The accepted value for the bandgap of AgNb0.35Ta0.65O3 is about 3.0 eV. PbHg3Ti4O12 has a 2.12 eV bandgap. E_g(Cs2Nb4O11) = 3.7 eV. With a bandgap of 4.36 eV, Ga1.8In0.2O3 is a wide-gap material. Sodium stannate (E_g = 4.2 eV) is a wide-gap material. E_g(KTa0.5Nb0.5O3) = 3.6 eV.